Pu3S4
Band gap: 0.5 eV

PuRh3
Band gap: 0 eV

PuPt2In7
Band gap: 0 eV

Pu2TeO2
Band gap: 0.65 eV

PuRu2
Band gap: 0 eV

plutonium beryllide (PuBe13)
Band gap: 0 eV

PuGa3
Band gap: 0 eV

RbCu2VS4
Band gap: 1.45 eV

Rb3Ti3P5O20
Band gap: 3.54 eV

rubidium iodide (RbI)
Band gap: 6.1 eV